Cs2Sn0.5Ti0.5Br6
Band gap: 1.82 eV

SrTiO3
Band gap: 3.2 eV

Ti5Si3
Band gap: 0 eV

Bi2Ti4O11
Band gap: 3.24 eV

Fe10Ti10O35
Band gap: 2.5 eV

TiBe2
Band gap: 0 eV